Values from experiment

When ZnCu2GeS4 (Pmn21, polarized absorption, 300 K) is measured, the band gap is 2.02 eV.
When GaAs0.76Sb0.24 (F-43m, nanostructure, zinc blende, micro-photoluminescence, 4 K) is measured, the band gap is 1.1 eV.
Researchers measured Cu1.92Zn0.98Ge0.18Si0.85Se4 (Pc, diffuse reflectance) and found that its band gap is 1.95 eV.
Researchers measured KVO3 (Pbcm, powder, diffuse reflectance (Kubelka-Munk) absorption onset, 295 K) and found that its band gap is 3.1 eV.